Experimental results

CaO (Fm-3m): Relative change of the static dielectric constant of rock-salt CaO with hydrostatic pressure (not biaxial strain) at constant temperature, (1/eps0)(d eps0/dP); negative means the permittivity falls under compression by measurement -> value -2.1 1/Mbar